CeIr5 is metallic, so its bandgap is 0 eV. The bandgap of V3Ir is 0 eV, as it is metallic. UIr2Si2 is a metal (E_g = 0 eV). The bandgap of Ge10Ir4Lu5 is 0 eV, as it is metallic. How wide is the bandgap in Sr2CeIrO6? It's approximately 0.3 eV. IrTe2 is a metal, with no bandgap.